The forbidden gap is 1.8 eV for TiOCl, 0 eV for Ti5S, 3.0 eV for TiO2 (rutile), 0 eV for Ti3AlC2, 1.34 eV for LiCu3TiTe4, 3.1 eV for Bi4Ti3O12, 2.12 eV for Fe2TiO4, 3.08 eV for Ti0.99Cu0.01O2, 3.12 eV for Sr0.97La0.03TiO3 and 2.25 eV for CoTiO3.